formula & method & isomer shift [mm/s] \\
\hline
EuIrSi3 (I4mm, give or take 0.05, against EuF₃, at 4.2 K, by Mössbauer spectroscopy, on a polycrystal, for Eu) & experiment & -7.92 \\
KFe(SO4)2 (C2/m, at 295 K, by Mössbauer spectroscopy, for Fe) & experiment & 0.48 \\
Sb2Te3 (R-3m, give or take 0.2, against InSb at liquid-nitrogen temperature, by Mössbauer spectroscopy, for Sb) & experiment & -6.7 \\
Fe3PO4O3 (R3m, against α-iron at 300 K, by ⁵⁷Fe Mössbauer spectroscopy, on a powder, for Fe) & experiment & 0.33 \\